Table 9. Band-gap energy of some solids
Material	$E_g$ (eV)
PbSnS₃	1.05
TaPbS₂	0
PbI₂	2.32
Pb₃Nb₂O₈	2.72
V₂PbO₆	2.6
Ca₅MnPb₃	0